Band-gap energy
- GaInO3: 3.3 eV
- Cu2Ga4Te7: 1.04 eV
- CuGa0.95In0.05S2: 2.41 eV
- strontium gallate (SrGa2O4): 4.7 eV